Take the band gap of Sm2O3 to be 5.0 eV.

KLaTiO4 has a band gap of about 4.09 eV.